Experimental results

- Fe2.69GeTe2 (P63/mmc, for Fe, 2 K): ordered moment (measured) 1.04 μB
- EuCo2P2 (I4/mmm, give or take 0.1, at 15 K, by neutron diffraction, on a single crystal, for Eu): ordered moment (measured) 6.9 μB
- Ce2SnS5 (Pbam, for Ce, in the basal plane, 1.8 K): ordered moment (measured) 1.15 μB
- HoFe10Mo2 (I4/mmm, for Fe, 6 K): ordered moment (measured) 1.2 μB
- ErNi2B2C (I4/mmm, for Er): ordered moment (measured) 7.2 μB
- MnCoSi (Pnma, at 4.2 K, by neutron diffraction, for Co): ordered moment (measured) 0.4 μB
- KMnBi (P4/nmm, give or take 0.1, at 8.5 K, by neutron diffraction, on a powder, for Mn): ordered moment (measured) 4.5 μB
- CeMnSi2 (Cmcm, give or take 0.15, at 2 K, by neutron diffraction, for Mn): ordered moment (measured) 2.24 μB
- FeBr2 (P-3m1, for Fe): ordered moment (measured) 3.9 μB
- N2SeU2 (P-3m1, at 4 K, by neutron diffraction, for U): ordered moment (measured) 2.3 μB
- CsNiF3 (P63/mmc, for Ni): ordered moment (measured) 2.26 μB
- UOSe (P4/nmm, for U, 4.2 K): ordered moment (measured) 2.21 μB
- Gd(CuSi)2 (I4/mmm, polycrystal, for Gd, 2 K): ordered moment (measured) 7.2 μB
- Ca(CoAs)2 (I4/mmm, for Co, 10 K): ordered moment (measured) 0.37 μB
- Mn3Sn (P63/mmc, by neutron diffraction, for Mn): ordered moment (measured) 3 μB
- Co3BO5 (Pbam, the largest of four cobalt sites, at a low temperature, by neutron diffraction, for Co): ordered moment (measured) 3.8 μB
- SrRuO3 (Pnma, at a low temperature, by neutron diffraction, on a powder, for Ru): ordered moment (measured) 1.4 μB
- HoMn2Ge2 (I4/mmm, polycrystal, for Mn, 1.3 K): ordered moment (measured) 2.38 μB
- SrFeAsF (Cmme, powder, orthorhombic low-temperature phase, for Fe, 2 K): ordered moment (measured) 0.58 μB
- Nd2NaRuO6 (P21/c, powder, monoclinic double perovskite, for Nd, 4 K): ordered moment (measured) 2.31 μB
- Fe4Nb2O9 (P-3c1, antiferromagnetic, magnetic space group C2/c', for Fe, 5 K): ordered moment (measured) 3.52 μB
- GdN (Fm-3m, film, 79.4 nm, for Gd): ordered moment (measured) 7 μB
- RbFe(MoO4)2 (P-3, for Fe, 2 K): ordered moment (measured) 3.9 μB
- NdFe3(BO3)4 (R32, powder, huntite type, trigonal, for Fe, 1.6 K): ordered moment (measured) 4.89 μB